TmSbPd is a narrow-gap material. Its band gap is 0.09 eV. How wide is the band gap in TmV₂BiO₈? It's approximately 2.61 eV. B₄Ir₄Tm is a metal, with no band gap. Thallium selenoiodide (Tl₆SeI₄) is characterized by a band gap of about 1.86 eV.